The bandgap in SrFBiS2 amounts to about 1.07 eV. With a bandgap of around 2.88 eV, PbBi2Nb2O9 is a semiconductor. KPbBiSe3 is a semiconductor with a bandgap of around 0.58 eV. BiCu has no bandgap: it is a metal.